| Crystal | Band gap (eV) |
|---|---|
| Ca₂SnO₄ | 5.05 |
| CaTe | 4.1 |